KAg₃Se₂ is known to have a band gap of 1.0 eV.

The valence and conduction bands of KZrCuS₃ are separated by around 1.4 eV.